Laboratory data

compound	value (lab-measured) [muB per Re]
Sr2CrReO6 (Fm-3m, film, 200 K): Re orbital moment (positive is parallel to the Cr spin, opposite to the Re spin) at 200 K and 3.5 T near in-plane, not fully saturated, under 0.78% compressive (001) biaxial strain; the nominally relaxed film has 0.26	0.24